Some typical values of the band-gap energy are 2.65 eV for Zn0.12Mn0.88Ga2Se4, 0 eV for LaZn11, 0 eV for UCo2Zn20 and 1.55 eV for Cd0.9432Zn0.0568Te.